Values from experiment

- Ca(OH)2 (P-3m1, trigonal portlandite (brucite group)): bulk modulus (measured) 32.4 GPa
- Gd2O3 (Ia-3, powder): bulk modulus (measured) 134 GPa
- NaZnF3 (Cmcm): bulk modulus (measured) 69.88 GPa
- CeRhIn5 (P4/mmm, powder, tetragonal HoCoGa5 type, 295 K): bulk modulus (measured) 78.4 GPa